| Material | Band-gap energy (eV) |
|---|---|
| CdCr2S4 | 1.6 |
| CuSnCrS4 | 0.9 |
| Cr | 0 |
| CrAs | 0 |
| AgCrO2 | 1.68 |
| CuCrSnSe4 | 0.5 |